How wide is the gap in pentasilver orthoperiodate (Ag₅IO₆)? It's 1.4 eV. E_g(Rb₂AgPS₄) = 2.6 eV.